Table 4. Gap of some solids
Material	$E_g$ (eV)
Hf3Co(CuS4)2	0.22
CuNbN2	1.3
CuAlCl4	4.39
BiCuSeO	0.8
Cu2EuGeSe4	1.74
Dy4O4Se3	1.32
DyNbO4	4.93
DyCrO3	3.28
ZnDy2S4	3.1
Dy2Mo2O7	0.17